BaTiSe₃
Band gap: 0.2 eV

Gd1.05Sc0.95Se3
Band gap: 1.2 eV

MnGa₂Se₄
Band gap: 2.5 eV

WSe₂
Band gap: 1.2 eV

SrHgGeSe₄
Band gap: 2.42 eV

KZrCuSe₃
Band gap: 0.9 eV